The band gap of UCo2 is 0 eV, as it is metallic. U3Au3Sn4 has no band gap: it is a metal. The band gap of UIn3 is 0 eV, as it is metallic. What is the band gap of UPd2Ga? It has none, as it is a metal. CoU6 is a metal (E_g = 0 eV). UB2C has no band gap: it is a metal. UNi2Ga is a metal, with no band gap. FeGeU is a metallic conductor, and has no band gap. UIr2 has no band gap: it is a metal. UAu2Si2 is metallic, so its band gap is 0 eV.